| Material | Eg (eV) |
|---|---|
| CH₄N₂O | 6.18 |
| C₆H₆ | 8.0 |
| CaNbO₂N | 2.0 |
| Ca₃AlSb₃ | 0.65 |